Measurements on YbHI (P4/nmm, powder) yield a unit cell of c = 8.756 Å. Measurements on Na4H14C2S4O17 (P-1, 296 K) yield a unit cell of 10.49 Å³ per atom. Measurements on TiZn2O4 (P4322) yield a unit cell of a = 5.993 Å, c = 8.427 Å, 10.81 Å³ per atom. By experiment, one obtains for TiH16C6N2OF6 (P-1, 293 K) a unit cell of 8.62 Å³ per atom. Measurements on CoH8C5Br2N2O4 (P21/c, 150 K) yield a unit cell of 11.82 Å³ per atom. Measurements on Na6Cu9P8O32 (P-1) yield a unit cell of 11.40 Å³ per atom. By experiment, one obtains for Mg2Nb2Co2O9 (P-3c1, 295 K) a unit cell of a = 5.168 Å, c = 14.097 Å. Measurements on EuAu5 (P6/mmm) yield a unit cell of a = 5.576 Å, c = 4.575 Å, 20.53 Å³ per atom. Measurements on Dy2Ge5Ru3 (P4/mnc, 298 K) yield a unit cell of a = 10.927 Å, c = 5.697 Å, 17.01 Å³ per atom. Measurements on Na4Sc2Si4O13 (Pna21) yield a unit cell of a = 14.442 Å, b = 5.288 Å, c = 14.219 Å, 11.80 Å³ per atom. By experiment, one obtains for C6H8PO3N (P21, 200 K) a unit cell of 9.73 Å³ per atom. By experiment, one obtains for Ag2PdCl4 (Cmce) a unit cell of a = 10.088 Å, b = 8.051 Å, c = 8.078 Å, 23.43 Å³ per atom. By experiment, one obtains for Pd34Se11 (P21/c) a unit cell of 15.54 Å³ per atom. Measurements on YbHO2 (P21/m) yield a unit cell of a = 5.87 Å, b = 3.58 Å, c = 4.27 Å. By experiment, one obtains for Ho0.7Dy0.3B2 (P6/mmm) a unit cell of a = 3.285 Å, c = 3.827 Å. By experiment, one obtains for C9H9NS3 (P-1, 173 K) a unit cell of 11.28 Å³ per atom.